Measured properties

- AgH14C3S3N6ClO (P-1, 100 K): unit cell (measured) 11.14 Å³ per atom
- Ba2Nd0.1Mn0.9MoO6 (Fm-3m, cubic rock-salt-ordered double perovskite, 1.5 K): unit cell (measured) a = 8.189 Å
- C12H13N2O8V (P-1, 150 K): unit cell (measured) a = 6.744 Å, b = 8.14 Å, c = 13.797 Å
- Li2BeSiO4 (Pc): unit cell (measured) 8.88 Å³ per atom
- Tb3Rh2In4 (P-6, powder): unit cell (measured) a = 7.788 Å, c = 3.802 Å
- Mg2SiO4 (Pnma, 295 K): unit cell (measured) b = 5.979 Å
- V15Pd (Im-3m): unit cell (measured) a = 3.03 Å
- Ag2S (P21/c): unit cell (measured) 18.95 Å³ per atom
- Au0.8In0.2 (P63/mmc): unit cell (measured) a = 2.904 Å, c = 4.777 Å
- NiSi (Pnma, powder): unit cell (measured) a = 5.182 Å, b = 3.334 Å, c = 5.619 Å
- Li2Pr2Ge3 (Cmcm, 200 K): unit cell (measured) a = 4.443 Å, b = 18.723 Å, c = 6.911 Å, 20.53 Å³ per atom
- KSn3Au3 (Pmmn, 293 K): unit cell (measured) a = 4.661 Å, b = 7.659 Å, c = 9.271 Å, 23.64 Å³ per atom
- Ca2Os2O7 (Imma, weberite, orthorhombic, 300 K): unit cell (measured) a = 7.216 Å, b = 10.139 Å, c = 7.384 Å
- ZnCr2Se4 (I41/amd, powder, tetragonal distorted spinel, 5 K): unit cell (measured) a = 7.419 Å, c = 10.486 Å
- LuAgO2 (R-3m, powder): unit cell (measured) a = 3.409 Å, c = 18.588 Å
- IrTe2 (P-1, low-temperature triclinic stripe phase, 220 K): unit cell (measured) a = 3.955 Å, b = 6.654 Å, c = 14.434 Å
- Ga9Rh2 (Pc): unit cell (measured) b = 6.412 Å
- MnSc2Se4 (Fd-3m, powder, cubic spinel, 20 K): unit cell (measured) a = 11.087 Å
- TiTeAs (Immm, 153 K): unit cell (measured) a = 3.573 Å, b = 5.249 Å, c = 12.794 Å
- C6H6N5Cl (P21/c, 298 K): unit cell (measured) 11.43 Å³ per atom
- Sr3In2P4 (Pnnm): unit cell (measured) a = 6.828 Å
- Zr0.7982Hf0.2018SiO4 (I41/amd): unit cell (measured) a = 6.583 Å, c = 5.964 Å
- CaH4SO6 (C2/c, 293 K): unit cell (measured) 10.31 Å³ per atom
- Al4P3H3O15 (C2/c): unit cell (measured) 9.54 Å³ per atom
- Ho4Ti(SeO)4 (C2/m, powder, 295 K): unit cell (measured) a = 15.558 Å, c = 9.569 Å
- EuFe2As2 (Fmmm): unit cell (measured) a = 5.498 Å, b = 5.555 Å, c = 12.059 Å, 18.41 Å³ per atom
- Na4Al3Si3ClO12 (P-43n, 316 K): unit cell (measured) a = 8.887 Å, 15.26 Å³ per atom
- ZrS2 (P-3m1, 290 K): unit cell (measured) c = 5.828 Å
- Cu0.93Cd2.15In0.93Se4 (F-43m): unit cell (measured) a = 5.96 Å
- AuSeBr (Pnma): unit cell (measured) a = 6.77 Å, b = 12.22 Å, c = 7.38 Å, 25.44 Å³ per atom
- Mg3BN3 (P63/mmc): unit cell (measured) a = 3.545 Å, c = 16.035 Å, 12.46 Å³ per atom
- Sc3AlC (Pm-3m, powder): unit cell (measured) a = 4.48 Å